Band gap
- Pb2GeSe4: 1.42 eV
- Mn0.55Zn0.45GeN2: 2.6 eV